Measured properties

Measurements on ZnCu2Ni (P4/mmm) yield a unit cell of a = 3.635 Å, c = 3.635 Å, 12.01 Å³ per atom. By experiment, one obtains for Sr2MnO3F (I4/mmm, 295 K) a unit cell of a = 3.79 Å, c = 13.29 Å. By experiment, one obtains for UP2O7 (Pna21) a unit cell of a = 11.526 Å, b = 12.807 Å, c = 7.048 Å, 13.00 Å³ per atom. Measurements on GdZn0.90Ga0.10 (Pm-3m, CsCl-type cubic, 300 K) yield a unit cell of a = 3.603 Å. By experiment, one obtains for ZnH16C6N2Cl2 (P21/c, 273 K) a unit cell of 10.27 Å³ per atom. Measurements on ZnH10C2N2Cl4 (P212121, 298 K) yield a unit cell of a = 8.832 Å, b = 9.811 Å, c = 11.089 Å, 12.64 Å³ per atom. Measurements on TlPO3 (P21/c, 296 K) yield a unit cell of a = 6.304 Å. Measurements on V8O15 (P-1) yield a unit cell of 9.90 Å³ per atom. By experiment, one obtains for FeNiP6 (Im-3) a unit cell of a = 7.753 Å. By experiment, one obtains for GdNi3.95B1.05 (P6/mmm) a unit cell of a = 5.009 Å, c = 6.956 Å. By experiment, one obtains for V3Te4 (C2/m) a unit cell of 22.29 Å³ per atom. Measurements on Ca3Bi8Pd4 (Pbam) yield a unit cell of a = 10.814 Å, b = 17.05 Å, c = 4.149 Å, 25.50 Å³ per atom.